Band-gap energy
- AsHfOs: 0 eV
- Na2Cr3As3: 0 eV
- Ga0.917In0.083As0.079Sb0.921: 0.62 eV
- In0.82Ga0.18As: 0.54 eV
- RuAsS: 1.2 eV
- In0.93Ga0.07As: 0.48 eV
- LaRu2As2: 0 eV
- K7NbAs4: 1.8 eV
- Pb19As26S58: 1.59 eV
- Ba2As1.25Sb0.75S5: 1.82 eV